| Crystal | Band-gap energy (eV) |
|---|---|
| PbSb2S4 | 1.13 |
| Cs3Sb1.86Bi0.14Cl9 | 2.88 |
| Pb5Sb8S17 | 1.5 |
| SbO2 | 3.26 |